{"formula": "PtTe2 (P-3m1, trigonal 1T)", "source": "experimental", "unit cell": "a = 4.03 Å, c = 5.22 Å"}
{"formula": "EuMnBi2 (I4/mmm, tetragonal SrZnBi2 (SrMnBi2) structure type, 173 K)", "source": "experimental", "unit cell": "a = 4.53 Å, c = 22.43 Å"}
{"formula": "Cs (Im-3m, 5 K)", "source": "experimental", "unit cell": "a = 6.04 Å, 110.4 Å³ per atom"}
{"formula": "Ca3.35Pr0.66Bi3 (I-43d, cubic anti-Th3P4, 200 K)", "source": "experimental", "unit cell": "a = 9.62 Å"}